What is the band gap of MoC? It has none, as it is a metal. Consider C (diamond), which has a band gap of 5.47 eV. The band gap of C5H6ClN3O2 is about 2.87 eV. Fe3C is a metal (Eg = 0 eV).